CsPbBr0.9Cl2.1
Band gap: 2.72 eV

rubidium germanium tribromide (RbGeBr3)
Band gap: 2.74 eV